LuCu2Si2
Band gap: 0 eV

Cu6Si6O18
Band gap: 3.52 eV